What is the gap of BaPt4Ge12? It has none, as it is a metal.

For cesium hexaiodoplatinate(IV), E_g = 1.3 eV.